The band gap is 0 eV for Ti₂CuS₄ and 1.5 eV for BiAgOS.